Measured properties

compound, source, unit cell
"CsSmGeSe4 (P212121, 298 K)", measured, "a = 6.71 Å, b = 7.07 Å, c = 18.33 Å, 31.0 Å³ per atom"
"C10H8CdCl2N2 (C2/c, 293 K)", measured, 11.9 Å³ per atom
"RbAg3S2 (C2/m, powder)", measured, "a = 16.13 Å, b = 4.31 Å, c = 8.77 Å"
Bi8SbAuBr9 (P21/c), measured, 31.1 Å³ per atom
"YP5O14 (Pnma, 296 K)", measured, "a = 8.71 Å, b = 12.72 Å, c = 8.94 Å, 12.4 Å³ per atom"
"AsC3S3NF10 (P21/c, 173 K)", measured, 14.8 Å³ per atom
"Ti0.26Hf0.24Zr0.26V0.24 (Im-3m, BCC solid solution)", measured, a = 3.42 Å
"YFe2Si2 (I4/mmm, powder)", measured, "a = 3.92 Å, c = 9.95 Å"
CsSb2F7 (C2/c), measured, 18.6 Å³ per atom
"KMnPO3F3 (P21/c, 120 K)", measured, 13.1 Å³ per atom
"Ba2YAg5S6 (C2/m, 295 K)", measured, "a = 14.02 Å, b = 4.18 Å, c = 11.28 Å"
"In2Pd8Se (P4/mmm, powder)", measured, "a = 4 Å, c = 10.95 Å"
SrCo2As2 (I4/mmm), measured, "a = 3.94 Å, c = 11.83 Å"
"Cd0.963Mn0.037GeAs2 (I-42d, tetragonal chalcopyrite)", measured, "a = 5.94 Å, c = 11.21 Å"
"Nb0.981B2 (P6/mmm, 295 K)", measured, "a = 3.11 Å, c = 3.26 Å"
Nb3Sn (Pm-3n), measured, "a = 5.28 Å, 18.4 Å³ per atom"
"BaRe2H2O9 (P-1, 292 K)", measured, 15.0 Å³ per atom
LaSiAs3 (Pbca), measured, "a = 5.99 Å, b = 26.23 Å, c = 6.08 Å, 23.9 Å³ per atom"
C5H7O2N5 (C2/c), measured, 9.2 Å³ per atom
Ag4SeI2O4 (Pna21), measured, "a = 9.35 Å, b = 13.16 Å, c = 7.09 Å, 19.8 Å³ per atom"
"CaCl2O8 (Pbca, 295 K)", measured, "a = 9.06 Å, b = 13.75 Å, c = 9.51 Å, 13.5 Å³ per atom"
"CsFe2S3 (Cmcm, powder)", measured, "a = 9.52 Å, b = 11.58 Å, c = 5.48 Å"
"ThNi2P2 (Pnma, powder)", measured, "a = 8.2 Å, b = 3.94 Å, c = 9.82 Å"
"Cu2AsH7PbO9 (P21/c, 293 K)", measured, 9.8 Å³ per atom